Gap
- InTe: 0.22 eV
- InPd: 0 eV
- Zn3In2S6: 2.81 eV
- InN: 0.7 eV
- GaInO3: 3.3 eV
- InSb2S4Cl: 1.8 eV
- CuInSnSe4: 0.71 eV
- LiGa0.55In0.45Te2: 1.84 eV
- NaInS0.5Se1.5: 2.48 eV
- CsIn0.33W1.67O6: 3.5 eV